For Cs₃Cu₂I₅, the gap is about 3.8 eV.

C₂₄H₅₆BiI₉N₄ (Eg = 1.58 eV) is a semiconductor.

It takes 2.92 eV to lift an electron across the gap of AgH₃C₄IN.

The gap of Bi₂BrIO₂ (1.86 eV) is narrower than that of Bi₄O₅I₂ (2.18 eV).

Mo₆I₂S₆ is metallic, so its gap is 0 eV.